Table 1. Band gap of some solids
Material	E_g (eV)
KInSn₂S₆	2.17
Ba₂SnSe₃F₂	2.49
Ti0.99Sn0.01O2	3.32
PbSnF₄	3.5
CeNi₂Sn₂	0
La₂SnSe₅	1.65
Cs2Sn0.25Ti0.75Br6	1.81
ZnSnO₃	3.5
K₂Sn₂S₅	2.36
Cs₂SnI₃Br₃	1.43